E_g(BaZnBO₃F) = 5.56 eV.

BeAl₂O₄ is an insulator. Its band gap is 9.0 eV.

The band gap in Ba₃Fe₂O₅Cu₂S₂ amounts to about 1.03 eV.

FeAgO₂ possesses a band gap of 1.82 eV.